$E_g$(Al₂Ru) = 0.3 eV. AgF₂ has a wider band gap (2.2 eV) than AgPbBiTe₃ (0.28 eV). KAgTeS₃'s band gap is 2.4 eV.